The band-gap energy is 0 eV for CePdAl₃, 1.8 eV for Al0.08In1.92Se3, 2.45 eV for AlP, 2.3 eV for Al0.9In1.1Se3, 0 eV for Cu₄Al₃ and 0 eV for CuAl.